For LaS0.513Se0.487F, the bandgap is around 2.35 eV. BaSF is known to have a bandgap of 2.7 eV. The conduction band of nickel difluoride (NiF₂) lies 9.0 eV above its valence band. For magnesium difluoride, Eg = 12.2 eV. Antimony(III) fluoride is a wide-gap material with a bandgap of around 4.3 eV. Ba₂SnS₃F₂ possesses a bandgap of 3.21 eV. Take the bandgap of SrCuSF to be 3.1 eV. The bandgap of BaAlBO₃F₂ is 7.52 eV. Potassium hexafluorosilicate is an insulator whose bandgap is 9.6 eV. The bandgap of Hg₃NbF₆ is 0 eV, as it is metallic.